formula & method & value [meV/A] \\
\hline
TiN (Fm-3m, film): Formation energy per unit length of a monatomic [100]-oriented step on the bare TiN(001) surface (positive: energy cost relative to the flat terrace), uncertainty ±50 meV/Å & experiment & 250 \\